TiH2 is a metal (E_g = 0 eV). The bandgap in K2Ti4O9 amounts to about 3.54 eV.